{"formula": "SrFeO3 (Pm-3m, 4.2 K): Magnitude of the average 57Fe magnetic hyperfine field at 4.2 K in the spin-glass state of SrFeO3 with half of the Fe replaced at random by Ru (SrFe0.5Ru0.5O3, a perovskite slightly distorted from cubic); the value itself, not a change, and typical of Fe3+", "source": "lab-measured", "value [T]": 49}
{"formula": "SrFeO3 (Pm-3m): Critical magnetic field that turns the helimagnet ferromagnetic in Ba-free SrFeO3, the x = 0 end of Sr1-xBaxFeO3; it falls as Ba replaces Sr, to 0.3 T at x = 1", "source": "lab-measured", "value [T]": 39}